Values from experiment

Mg2SiO4 (Pnma, powder, along c, 298 K) by measurement -> linear thermal expansion coefficient 6 10⁻⁶/K
Y3GaO6 (Cmc21, polycrystal, 69.98% dense, 295 to 1273 K) by measurement -> linear thermal expansion coefficient 10.7 10⁻⁶/K